What is the band gap of La3InO? It has none, as it is a metal.

Li2In2GeS6 has a wider band gap (3.45 eV) than Li3InP2 (1.99 eV).

For CsInTe2, the band gap is approximately 2.16 eV.

Ga1.04In0.96P2 is a semiconductor with a band gap of 1.9 eV.

In3Sn is metallic, so its band gap is 0 eV.

The conduction band of Eu3In2P4 lies 0.5 eV above its valence band.

NaIn5S8 has a band gap of about 2.4 eV.

Indium(II) telluride (InTe) exhibits a band gap of 0.22 eV.

What is the band gap of BaIn2Se4? It is 2.62 eV.